Rh₅Y is a metal (E_g = 0 eV).

Take the gap of YTaN₂O to be 2.1 eV.

Y0.667Cu3Ti4O12 is known to have a gap of 1.8 eV.

For Pt₂Y₃, the gap is zero.

YRuB₂ is a metal (E_g = 0 eV).

Another example is caesium lithium yttrium chloride, with a gap of 7.5 eV.

For Pt₂Si₂Y, the gap is zero.

YGa₂ has a gap of 0 eV. It is a metal.

Os₂Y is a metal, with no gap.

E_g(diyttrium dioxide sulfide (Y₂O₂S)) = 4.7 eV.